Table 6. Band gap of some solids
Material	$E_g$ (eV)
Cs2SnCl5.6Br0.4	3.87
C18H10Cl2O2S2	2.08
PbCl2	4.88
NbCl5	2.7
PbClF	5.2
Pb2TiOF(SeO3)2Cl	3.34
SrCl2	7.5
Ba3FeS4Cl	1.65
Cs3Sb1.86Bi0.14Cl9	2.88
Li6PS5Cl	3.88